## CuGaTe2 (I-42d)
Measured results
transverse speed of sound: 2.072 km/s

## NaAl(SiO3)2 (C2/c)
Measured results
transverse speed of sound: 5.05 km/s